- Ta0.24V0.76 (Im-3m, calorimetric): Debye temperature (experimental) 300 K
- Re0.77Mo0.23 (P63/mmc, calorimetric): Debye temperature (experimental) 333 K
- LaNi2P1.5Ge0.5 (I4/mmm, calorimetric): Debye temperature (experimental) 394 K
- Ba(FeAs)2 (Fmmm, calorimetric): Debye temperature (experimental) 297 K
- Ca (Fm-3m): Debye temperature (experimental) 229 K
- CoCu2SnS3Se (I-42m, 97% dense, elastic): Debye temperature (experimental) 270.1 K
- CsFe2Se3 (Cmcm, calorimetric): Debye temperature (experimental) 164 K
- Sr2Cu0.99Zn0.01O3 (Immm, doped, orthorhombic chain cuprate, calorimetric): Debye temperature (experimental) 441 K
- NiAg2O2 (C2/m, from the heat capacity's T³ term, on a powder): Debye temperature (experimental) 239 K
- HfRe2 (P63/mmc, calorimetric): Debye temperature (experimental) 294 K
- TaSe1.2Te0.8 (P-3m1, 1T polymorph, calorimetric): Debye temperature (experimental) 147 K
- CuCl (F-43m, elastic): Debye temperature (experimental) 180 K
- Y(CoGe)2 (I4/mmm, calorimetric): Debye temperature (experimental) 400 K
- SnSb (R-3m, rhombohedral, incommensurately modulated superlattice, calorimetric): Debye temperature (experimental) 208 K
- La7Ir3 (P63mc, hexagonal Th7Fe3-type, calorimetric): Debye temperature (experimental) 163 K
- FeS (P4/nmm, tetragonal anti-PbO type, calorimetric): Debye temperature (experimental) 257 K